CsTl0.84Cl3's gap is 2.5 eV.

Another example is thorium nitride chloride, with a gap of about 3.79 eV.

The gap in Nb3Se5Cl7 amounts to approximately 1.49 eV.

C18H10Cl2O2S2 has a gap of 2.08 eV.

Cesium hexachloroplatinate(IV) (E_g = 2.16 eV) is a semiconductor.

Ca3Cu2O4Cl2 is a semiconductor with a gap of around 1.4 eV.

The conduction band of Gd2CCl2 lies 0.39 eV above its valence band.

Cu(OH)Cl is a semiconductor whose gap is 2.4 eV.

E_g(calcium copper oxychloride (Ca2CuO2Cl2)) = 2.04 eV.

How wide is the gap in Pb2Pd(SeO3)2Cl2? It's 1.96 eV.